- Ca (Fm-3m, 760 K): Resistivity of bcc calcium at 760 K and ambient pressure, just above the thermal fcc-to-bcc transition (about 720-740 K). The same sample while still fcc gave 10.6e-8 Ohm m at 699 K. It is an absolute value, not a difference; the rise includes 61 K of heating, and the data show no clear jump at the transition: value (experimental) 11.8 1e-8 Ohm m
- Rb (Im-3m, 303 K): Minimum of the electrical resistivity of solid bcc Rb against hydrostatic pressure at 303 K, reached at 1.76 to 1.86 GPa, down from 13.28e-8 Ohm m at zero pressure; it rises again at higher pressure: value (experimental) 3.66 1e-8 Ohm m